caesium germanium iodide (CsGeI3)
Band gap: 1.6 eV

Ba0.999Eu0.001ClI
Band gap: 6.26 eV

potassium iodate
Band gap: 4.02 eV

C24H56BiI9N4
Band gap: 1.58 eV

arsenous iodide (AsI3)
Band gap: 2.08 eV

zinc diiodide (ZnI2)
Band gap: 4.75 eV

Pb0.1Cd0.9I2
Band gap: 2.96 eV

lutetium(III) iodide
Band gap: 4.2 eV

lithium iodide
Band gap: 6.1 eV

C22H18NPCuI
Band gap: 2.3 eV